The energy gap is 1.43 eV for AgMnO₂ and 0.2 eV for NdNiO₃.